Eu2B4Rh5 (Fmmm) by measurement -> unit cell a = 5.492 Å, b = 9.914 Å, c = 11.237 Å, 13.91 Å³ per atom
TaTeH6C2Cl5 (Cmc21, 100 K) by measurement -> unit cell a = 8.023 Å, b = 11.998 Å, c = 10.752 Å, 17.25 Å³ per atom
H13PbC6N3Cl4 (P21/c, 298 K) by measurement -> unit cell 12.22 Å³ per atom
RbPr2Ag3Te5 (Cmcm) by measurement -> unit cell a = 4.618 Å, b = 16.014 Å, c = 18.644 Å